Experimental results

formula & method & elastic constant C12 [GPa] \\
\hline
CrSi2 (P6222, hexagonal C40) & experiment & 45.3 \\
RbCl (Fm-3m, 295 K) & experiment & 6.3 \\
Pd (Fm-3m, 300 K) & experiment & 176 \\
Fe4.95Ga1.05 (Im-3m) & experiment & 143.6 \\
GaSb (F-43m, 300 K) & experiment & 40.2 \\
Lu3Al5O12 (Ia-3d) & experiment & 112 \\
LuPO4 (I41/amd) & experiment & 36 \\
MnAs (P63/mmc) & experiment & 12.7 \\
Cu0.9977Au0.0023 (Fm-3m) & experiment & 123.3 \\
CH4N2S (Pnma, 293 K) & experiment & 2.24 \\
HgBr (I4/mmm) & experiment & 15 \\
Si3N4 (P63/m) & experiment & 195 \\
PbSe (Fm-3m, 300 K) & experiment & 19.3 \\
LaAg (Pm-3m, 270 K) & experiment & 43.2 \\
SiC (F-43m, give or take 10) & experiment & 132 \\
Fe3.936Ni3.064 (Fm-3m) & experiment & 142 \\